- LaCuOTe (P4/nmm, polycrystal, Hall, 295 K): hole mobility (experimental) 80 cm²/(V s)
- GaTe (C2/m, 9.4e+15 carriers per cm³, Hall, 295 K): hole mobility (experimental) 27.78 cm²/(V s)
- Te (P3221, Hall, 295 K): hole mobility (experimental) 790 cm²/(V s)
- SnTePbSe (Fm-3m, Hall, 295 K): hole mobility (experimental) 160 cm²/(V s)
- WSe2 (P63/mmc, 1e+16 carriers per cm³, Hall, 295 K): hole mobility (experimental) 80 cm²/(V s)
- InAs (F-43m, 295 K): hole mobility (experimental) 450 cm²/(V s)
- Al2Fe2.8Mn0.2Si3 (P-1, 99% dense, 2.6e+20 carriers per cm³, Hall, 295 K): hole mobility (experimental) 31 cm²/(V s)
- CuInTe2 (I-42d, polycrystal, 2e+18 carriers per cm³, Hall, 295 K): hole mobility (experimental) 130 cm²/(V s)
- Cu0.75Ag0.2InTe2 (I-42d, 1.1e+19 carriers per cm³, Hall, 295 K): hole mobility (experimental) 40 cm²/(V s)
- Al2Fe2.7Mn0.3Si3 (P-1, 99.4% dense, 1.3e+21 carriers per cm³, Hall, 295 K): hole mobility (experimental) 6.4 cm²/(V s)
- Cr1.98Se3 (R-3, 1.2e+20 carriers per cm³, Hall, 295 K): hole mobility (experimental) 31.5 cm²/(V s)
- CrCuS2 (R3m, Hall, 300 K): hole mobility (experimental) 10 cm²/(V s)
- CuCrSe2 (R3m, polycrystal, 2e+20 carriers per cm³, Hall, 323 K): hole mobility (experimental) 26 cm²/(V s)
- CsSnI3 (Pnma, polycrystal, Hall, 295 K): hole mobility (experimental) 585 cm²/(V s)
- CoSb3 (Im-3, 4e+17 carriers per cm³, Hall, 295 K): hole mobility (experimental) 3445 cm²/(V s)
- CdSe (P63mc, Hall, 300 K): hole mobility (experimental) 40 cm²/(V s)